| Compound | E_g (eV) |
|---|---|
| lanthanum aluminate (LaAlO3) | 5.6 |
| AlPt | 0 |
| zinc aluminum selenide | 3.5 |
| aluminum trihydride | 3.72 |
| Ti4AlN3 | 0 |
| silver aluminate (AgAlO2) | 2.95 |